Measured properties

composition & method & Eu2+ Stokes shift [eV] \\
\hline
NaCl (Fm-3m) & experiment & 0.12 \\